Take the energy gap of HfS1.6Se0.4 to be 1.73 eV.

Na2BaSnS4 is a wide-gap material whose energy gap is 3.27 eV.

BaHf0.365Zr0.635S3 is a semiconductor whose energy gap is approximately 1.89 eV.

It takes 2.79 eV to lift an electron across the energy gap of Zn4In2S7.

Gd2SO2 has an energy gap of approximately 4.6 eV.

Y4S3(Si2O7) (E_g = 3.6 eV) is a wide-gap material.

It takes 1.9 eV to lift an electron across the energy gap of AgInS2 (chalcopyrite).

Cu0.665Ga0.635Ge0.36S2 has an energy gap of 2.28 eV.

Gd2S3 has an energy gap of around 2.55 eV.

NiGa2S4 possesses an energy gap of 1.5 eV.